NaH3(SeO3)2 is characterized by a bandgap of approximately 4.95 eV. RbPAuSe3 is a semiconductor whose bandgap is around 1.95 eV. CuInS0.4Se1.6 ($E_g$ = 0.99 eV) is a semiconductor. YMo6Se8 has a bandgap of 0 eV. It is a metal. SnS1.6Se0.4 has a bandgap of about 1.9 eV. The bandgap of Cu2.10Zn1.02Ge0.77Si0.20Se4 is 1.41 eV. The accepted value for the bandgap of AgBi(PSe3)2 is around 1.4 eV. Ta2Se is metallic, so its bandgap is 0 eV. What is the bandgap of ZnSc2Se4? It is 1.35 eV. Ag3AuSe2 is known to have a bandgap of about 0.9 eV.